Bandgap
- CaTa2O6: 4.0 eV
- Bi12SnO20: 2.86 eV
- MgCu2O3: 1.0 eV
- Sm2O3: 5.0 eV
- BaTeH2(OF2)2: 5.9 eV
- MgTa2O6: 4.28 eV